ZrRuP (P-62m, calorimetric) | measured | Debye temperature 345 K
MgCNi3 (Pm-3m, ceramic, cubic antiperovskite, calorimetric) | measured | Debye temperature 287 K
Sr4Rh3O10 (Pbam, ceramic, n=3 Ruddlesden-Popper, orthorhombic Pbam, calorimetric) | measured | Debye temperature 355.3 K
Cu2.94Ag0.06SbSe4 (I-42m, 95.7% dense, elastic, 295 K) | measured | Debye temperature 232 K
NaSn2As2 (R-3m, trigonal layered, SnAs bilayers, calorimetric) | measured | Debye temperature 205 K
Cr1.9Fe0.1GeC (P63/mmc, calorimetric) | measured | Debye temperature 503 K
LaRhIn5 (P4/mmm, calorimetric) | measured | Debye temperature 245 K
Li2Pd3B (P4332, polycrystal, calorimetric) | measured | Debye temperature 230 K